SnS0.8Se1.2
Bandgap: 1.53 eV

AuSn2
Bandgap: 0 eV